The valence and conduction bands of Cs3Bi1.2Sb0.8Br9 are separated by 2.47 eV. Cs2MgGe3Se8's bandgap is around 2.04 eV. What is the bandgap of Sb1.97Cr0.03Te3? It is approximately 0.17 eV. CrTaO4 possesses a bandgap of around 2.82 eV.